Barium digermanide (BaGe2) is known to have a band gap of 1.0 eV.

Ba2ThS6 has a band gap of about 2.46 eV.

For Ba2SnS5, Eg = 2.38 eV.

CsBa2SnS4Cl has a band gap of 2.6 eV.

Barium (Ba) is a metal (Eg = 0 eV).

BaFe2Se3 has a band gap of 0.25 eV.

The accepted value for the band gap of BaAlBO3F2 is 7.52 eV.

Li2BaSnS4 is characterized by a band gap of 3.07 eV.

Ba3Ge2O4Te3 exhibits a band gap of about 2.08 eV.

Barium triselenide is known to have a band gap of around 1.6 eV.